It takes 1.75 eV to lift an electron across the gap of CuBi₂O₄.

For LaBiFe₂O₆, the gap is about 2.17 eV.

Cs₄Cd(BiCl₆)₂ possesses a gap of approximately 3.2 eV.

What is the gap of CsBi₂? It has none, as it is a metal.